Table 6. Band gap of some solids
Material	Eg (eV)
LuRhO3	2.2
Cr3Rh	0
Rh	0
La2Rh3Ge5	0
Rh2P	0
CeRhGe3	0
PuRh3	0
Rh3Te4	0
CeRhSi2	0
LaRh5	0